With a gap of about 1.8 eV, Se (hexagonal) is a semiconductor. Another example is MnCu2GeSe4, with a gap of 1.48 eV.